KCuCe₂S₆'s band gap is about 1.8 eV. The band gap of CeAl₂Ga₂ is 0 eV, as it is metallic. What is the band gap of BaCeCuS₃? It is approximately 1.8 eV. CeVO₄ is a semiconductor with a band gap of 1.8 eV. The band gap in CsCe₂CuSe₄ amounts to approximately 1.55 eV. The valence and conduction bands of Ce₃Br(SiS₄)₂ are separated by about 2.82 eV.